Table 2. Band-gap energy of some solids
Material	Eg (eV)
Ga2Se3 (sphalerite)	1.98
Eu4O4Se3	1.26